| Crystal | Gap (eV) |
|---|---|
| Sc6RhTe2 | 0 |
| discandium trisulfide | 2.8 |
| ScTlS2 | 1.51 |
| Gd3Sc2Ga3O12 | 6.4 |